Table 5. Bandgap of some solids
Material	Eg (eV)
SrY2O4	6.1
LaScO3	6.0